Measured properties

FeMn1.6Co0.3O4 (Fd-3m) | measured | unit cell a = 8.47 Å